Ti75Nb25 has a band gap of 0 eV. It is a metal.

For Bi2InNbO7, the band gap is about 2.7 eV.

LiNbO3 has a band gap of about 4.0 eV.

Nb2CCl2 has a band gap of 0 eV. It is a metal.

For NbBe2, the band gap is zero.

NbN is a metal (Eg = 0 eV).